Values from experiment

composition & method & value [muB] \\
\hline
Fe3Si (Fm-3m): Ordered moment of an Fe atom on the A,C sites (4 B-site and 4 Si neighbours) in Fe3-xMnxSi with x = 0.75 and Mn on the B site, down from 1.4 muB in Fe3Si & experiment & 0.3 \\
Fe4N (Pm-3m, powder): Ordered moment of the cube-corner Fe atom (Wyckoff 1a) in ferromagnetic Fe4N, parallel to the face-centre Fe moments & experiment & 2.98 \\